HfGe2
Band gap: 0 eV

GeV4S8 (F-43m)
Band gap: 0.3 eV

Nb3Ge
Band gap: 0 eV

EuCdGeSe4
Band gap: 2.25 eV